ZnLa₂Se₄ is characterized by a band gap of 1.86 eV. K₂Ag₂GeSe₄ has a 2.0 eV band gap. Cu₃SbSe₃ is a semiconductor. Its band gap is around 0.95 eV. Zn0.51Mn0.49Ga2Se4 possesses a band gap of about 2.38 eV. Another example is KH₃(SeO₃)₂, with a band gap of around 4.88 eV. Hg₄BiSe₂Cl₅ has a 2.53 eV band gap.